Values from experiment

According to lab measurements, Si3N4 (P63/m) has an elastic constant C33 of 574 GPa. In the laboratory, Ho (P63/mmc, 295 K) shows an elastic constant C33 of 80 GPa. According to lab measurements, KN3 (I4/mcm) has an elastic constant C33 of 32 GPa. In the laboratory, Ti0.88Al1.12 (P4/mmm) shows an elastic constant C33 of 176 GPa.